Table 8. Band-gap energy of some solids
Material	E_g (eV)
Ba2CoWO6	2.46
Ba2N	0